Some typical values of the bandgap are 7.0 eV for KDP, 3.72 eV for alane, 2.3 eV for C₂₂H₁₈NPCuI, 2.46 eV for C₁₈H₁₄N₂O₂S₂, 5.06 eV for NaH₄C₃N₃O₄ and 3.25 eV for C₁₄H₈S₂.